Band gap
- SrPd₂Sb₂: 0 eV
- SrCaTa₂(NO₂)₂: 2.35 eV
- Pb0.4Ca0.3Sr0.3MoO4: 3.4 eV
- SrGeOSe₂: 3.16 eV
- strontium indate: 3.6 eV
- SrC₆: 0 eV
- SrScCuS₃: 2.24 eV
- Sr(ZnN)₂: 1.6 eV
- strontium nickel tungstate: 3.17 eV
- Sr₃GeOSe₄: 3.52 eV